Na2Ca2(CO3)3
Band gap: 6.05 eV

Y2C3
Band gap: 0 eV

VC0.5
Band gap: 0 eV

Nb2AsC
Band gap: 0 eV

SiC (α)
Band gap: 3.0 eV

KC6
Band gap: 0 eV